Consider GaInO3, which has a band gap of 3.3 eV. (Al0.11Ga0.89)2O3 is known to have a band gap of 4.88 eV. PbGa4S7 (Eg = 3.08 eV) is a wide-gap material. GaS's band gap is 2.5 eV.